By experiment, one obtains for WS2 (P63/mmc, at 1550 nm, in the basal plane) a refractive index of 3.75.

Measurements on Zn0.95Fe0.05Al2O4 (Fd-3m, doped, at 643.8 nm, gahnite) yield a refractive index of 1.7959.

By experiment, one obtains for CdPb2F6 (Fm-3m, at 632.8 nm, 293 K) a refractive index of 1.7049.

By experiment, one obtains for Rb2CrO4 (Pnma, powder, at 589 nm, least principal value) a refractive index of 1.715.

By experiment, one obtains for Fe4As10PbO22 (P-1, at 589 nm, least principal value) a refractive index of 1.96.

By experiment, one obtains for RbClO3 (R3m, powder, at 589 nm, along c) a refractive index of 1.484.

By experiment, one obtains for NH4H2PO4 (I-42d, at 1014 nm, in the basal plane, 293 K) a refractive index of 1.5084.

Measurements on Al0.097Ga0.903As (F-43m, at 1300 nm, zinc blende, 293 K) yield a refractive index of 3.37.

By experiment, one obtains for PbO (Pbcm, at 670.7 nm, least principal value) a refractive index of 2.51.

Measurements on ZrSiO4 (I41/amd, at 589 nm, along c) yield a refractive index of 1.983.

Measurements on Cu2O (Pn-3m, at 671 nm) yield a refractive index of 2.85.

Measurements on Pb2CO3Cl2 (P4/mbm, at 589 nm, along c) yield a refractive index of 2.143.